| Crystal | Band gap (eV) |
|---|---|
| NaSn0.5Mn0.5S2 | 0.7 |
| MnAl6 | 0 |
| MnHg | 0 |
| Ca3Mn2O7 | 1.29 |
| manganese arsenide | 0 |
| Mn3Ga | 0 |
| Eu2MnGe2S6O | 2.34 |
| copper manganese antimonide (MnCuSb) | 0 |
| SrMnGe2O6 | 3.39 |
| erbium manganite | 1.6 |